Table 8. Band gap of some solids
Material	$E_g$ (eV)
Mn2O3	0.45
Cu2MnSnSe4	0.88
Y2Mo4O15	3.5
NiMoO4 (C2/m)	2.2